TbB₁₂ is a metal, with no forbidden gap. Consider TbO₂, which has a forbidden gap of 2.0 eV. PbTb₂Te₄ is a narrow-gap material. Its forbidden gap is about 0.49 eV. The forbidden gap of Tb is 0 eV, as it is metallic.